The gap is 2.42 eV for CsSnBr0.99Cl2.01, 3.53 eV for Cs₂AgBr₂I, 0 eV for Cs₂Mo₁₂Se₁₄, 2.3 eV for CsSn0.28Ge0.72Br3, 0.1 eV for cesium bismuth telluride and 3.5 eV for CsHf0.5W1.5O6.